| Compound | Band-gap energy (eV) |
|---|---|
| Mo0.5Ru0.5 | 0 |
| RuP4 | 0.38 |
| SrGa2S4 | 4.4 |
| GdScS3 | 2.1 |
| BaCeCuS3 | 1.8 |
| CuLaPbS3 | 1.5 |